For Y2O3, the band gap is 5.6 eV.

The band gap of YMoB4 is 0.28 eV.

Consider YMnO3, which has a band gap of approximately 1.28 eV.

For Y4Ti(SeO)4, $E_g$ = 0.32 eV.

What is the band gap of CuYO2? It is 3.5 eV.

Y2Mo4O15 ($E_g$ = 3.5 eV) is a wide-gap material.